Values from experiment

composition & method & direction of the moments \\
\hline
NiCl2 (R-3m, by Mössbauer spectroscopy) & experiment & along [210] \\
ScFeGe (P-62m, at 4 K, by neutron diffraction, on a single crystal) & experiment & in the basal plane \\
TbIr2Si2 (I4/mmm, of the Tb moments, by neutron diffraction, for Tb) & experiment & along c \\
CeC2 (I4/mmm, by neutron diffraction) & experiment & along c \\
IrSnU (P-62m, by Mössbauer spectroscopy) & experiment & along c \\
TbSi2Rh2 (I4/mmm, of the Tb moments, for Tb) & experiment & along c \\
NaCrGe2O6 (C2/c, below 6 K, by neutron diffraction, on a powder) & experiment & along the 5.46 Å axis \\
MnV2O4 (Fd-3m, of the Mn moments, with the V moments canted about 65° from it, at 5 K, by neutron diffraction, on a powder, for Mn) & experiment & along [001] \\